E_g(AgLa3GeS7) = 2.5 eV.

The conduction band of La3LuSe6 lies 1.26 eV above its valence band.

Another example is La0.92Bi1.08S3, with a bandgap of about 0.98 eV.

What is the bandgap of LaCl3? It is around 7.0 eV.